Experiments find that LiInS2 (Pna21, at 1064 nm, least principal value, 293 K) has a refractive index of 2.1288. Experiment gives Mg0.063Zr0.063Al0.874N (P63mc, at 400 nm, wurtzite, in the basal plane, 300 K) a refractive index of 2.254.